When LuB2C (Pbam) is measured, the unit cell is b = 6.734 Å.
Researchers measured NdTiFe11 (I4/mmm) and found that its unit cell is c = 4.795 Å.
Researchers measured LiAuS (Fddd, 153 K) and found that its unit cell is a = 8.925 Å, b = 8.969 Å, c = 11.206 Å, 18.69 Å³ per atom.
When Fe (Im-3m, 298 K) is measured, the unit cell is a = 2.865 Å, 11.76 Å³ per atom.
When Cu0.604Ni0.593Sn (P63/mmc) is measured, the unit cell is a = 4.151 Å, c = 5.106 Å.
Researchers measured Se (P3121) and found that its unit cell is a = 4.366 Å, c = 4.954 Å, 27.26 Å³ per atom.
Researchers measured C6H14F4S2Sn (P21/c, 120 K) and found that its unit cell is c = 12.276 Å.
When UPt3 (P63/mmc, hexagonal MgCd3-type) is measured, the unit cell is a = 5.761 Å, c = 4.897 Å.
When Al0.5Ga1.5O3 (C2/m, monoclinic beta-Ga2O3 type) is measured, the unit cell is a = 12.12 Å, b = 3.011 Å, c = 5.77 Å.
When Gd(FeB)2 (I4/mmm) is measured, the unit cell is a = 3.558 Å, c = 9.507 Å.
Researchers measured Na3.093Eu2.907GaAs4 (P63mc, 200 K) and found that its unit cell is a = 9.557 Å, c = 7.432 Å.
Researchers measured Bi3BTeO9 (P63, 293 K) and found that its unit cell is a = 8.751 Å, c = 5.898 Å, 13.97 Å³ per atom.